EuFe2P2 is metallic, so its forbidden gap is 0 eV. Lu0.5Sc0.5FeO3 is a semiconductor. Its forbidden gap is 1.75 eV. The forbidden gap in GeFe2O4 amounts to 2.3 eV. With a forbidden gap of approximately 2.08 eV, Ca3Fe2Cl2O5 is a semiconductor. For Bi3Fe, the forbidden gap is zero. Fe5SiB2 is a metallic conductor, and has no forbidden gap.